How wide is the bandgap in Si0.068Ge0.916Sn0.016? It's 0.71 eV.

What is the bandgap of Ce3Sn7? It has none, as it is a metal.

Consider Cu2ZnSnS1.84Se2.16, which has a bandgap of 1.27 eV.

The bandgap of Co4La3Sn13 is 0 eV, as it is metallic.

How wide is the bandgap in HgEuSnS4? It's about 2.14 eV.

The conduction band of ZnSnO3 lies about 3.5 eV above its valence band.